Laboratory data

[measured] ScNiGe (Pnma, powder): unit cell = c = 7.083 Å
[measured] CONBr (P212121, 90 K): unit cell = a = 5.921 Å, b = 7.788 Å, c = 12.68 Å, 18.27 Å³ per atom
[measured] AlN (P63mc, film): unit cell = a = 3.112 Å, c = 4.978 Å
[measured] Pd2.048Au1.300Sn0.652 (Pm-3m): unit cell = a = 4.005 Å
[measured] TaMnP (Pnma, 293 K): unit cell = a = 6.132 Å, b = 3.557 Å, c = 7.167 Å
[measured] Cu2O (Pn-3m, cubic cuprite, 300 K): unit cell = a = 4.273 Å
[measured] Rb2TaCuSe4 (Fddd): unit cell = a = 5.782 Å
[measured] ErVO4 (I41/a): unit cell = c = 11.143 Å